The valence and conduction bands of RbPb2Nb3O10 are separated by 2.6 eV.

It takes around 3.27 eV to lift an electron across the bandgap of Rb7Sb3Cl16.

With a bandgap of 2.16 eV, Rb2Sn2S8 is a semiconductor.

Rb4CuSb2Cl12 (E_g = 0.9 eV) is a semiconductor.

Take the bandgap of rubidium hexachlorostannate(IV) to be approximately 4.42 eV.

The valence and conduction bands of Rb2MnP2Se6 are separated by around 2.41 eV.